The forbidden gap is 6.97 eV in Ba2Ca(BO2)6, against 1.08 eV in Ba2YGaTe5.

For Ag2BaGeS4, the forbidden gap is 2.12 eV.

For Ba3Y4O9, $E_g$ = 5.59 eV.

It takes 3.49 eV to lift an electron across the forbidden gap of NaBa4Ge3S10Cl.

Ba3Lu4O9's forbidden gap is 5.64 eV.

The accepted value for the forbidden gap of BaNb2P2O11 is 3.55 eV.

Ba2TeO's forbidden gap is around 2.93 eV.

Ba2Si5N8 is a wide-gap material whose forbidden gap is around 4.43 eV.

BaFMgBi ($E_g$ = 0.9 eV) is a semiconductor.